Table 6. Energy gap of some solids
Material	Eg (eV)
Li2CoSnS4	2.42
CsSnBr2.01Cl0.99	2.1